Values from experiment

composition, source, unit cell
CoP2H8O10 (P21/c), measured, 9.09 Å³ per atom
Na5CrP2O8F2 (P3), measured, "a = 10.576 Å, c = 6.669 Å, 11.96 Å³ per atom"
CsNa2H3S3O12 (P213), measured, "a = 10.568 Å, 14.05 Å³ per atom"
CsAgTeS3 (P21/c), measured, "a = 7.832 Å, b = 10.803 Å, c = 8.668 Å"
"Cu (Fm-3m, fcc)", measured, a = 3.62 Å
Ca3Nb4O12F2 (P4332), measured, "a = 10.451 Å, 13.59 Å³ per atom"
"SiH12C6NO4F (P21/c, 173 K)", measured, 9.34 Å³ per atom
"LaNb0.85Sb0.15O4 (C2/c, 323 K)", measured, c = 5.258 Å